Laboratory data

formula, source, unit cell
HgCu2GeS4 (I-42m), experimental, a = 5.49 Å
LaTiAgO4 (P4/nmm), experimental, "a = 3.747 Å, c = 13.275 Å, 13.31 Å³ per atom"
"Li10Sn(PS6)2 (P42/nmc, 295 K)", experimental, "a = 8.751 Å, c = 12.799 Å"
Np3Se4 (I-43d), experimental, "a = 8.826 Å, 24.56 Å³ per atom"
"RbSm(MoO4)2 (Pbcn, powder, beta, orthorhombic, Pbcn setting)", experimental, "a = 5.098 Å, b = 18.974 Å, c = 8.045 Å"
"RbLaSe2 (R-3m, 153 K)", experimental, "a = 4.431 Å, c = 23.71 Å, 33.60 Å³ per atom"
"CdS (P63mc, film)", experimental, "a = 4.157 Å, c = 6.738 Å"
"Pb2Cl2C2O4 (C2/m, powder)", experimental, "a = 5.941 Å, b = 5.871 Å, c = 9.421 Å"
"Ca2MgWO6 (P21/c, 293 K)", experimental, 11.60 Å³ per atom
MgZn2O3 (P63mc), experimental, a = 3.265 Å
ThTe2I2 (C2/m), experimental, "a = 7.642 Å, b = 14.336 Å, c = 7.727 Å"
"NdGa3Cu (I4mm, 200 K)", experimental, "a = 4.191 Å, c = 10.409 Å, 18.29 Å³ per atom"